How wide is the band gap in TlFeTe₂? It's 0.42 eV. FeGa2.724Al0.276 is characterized by a band gap of approximately 0.42 eV. The band gap of iron germanide is 0 eV, as it is metallic. SrRbFe₄As₄ has no band gap: it is a metal.